The band gap of Na2Ti6O13 is 3.5 eV.

Consider NaBiO3, which has a band gap of around 2.6 eV.

The conduction band of Na2FeH4C5(N2O)3 lies around 2.45 eV above its valence band.

Na3Si17 is a metal (Eg = 0 eV).

The band gap in Na2SrGeS4 amounts to approximately 3.8 eV.

Consider NaHfCuS3, which has a band gap of 1.5 eV.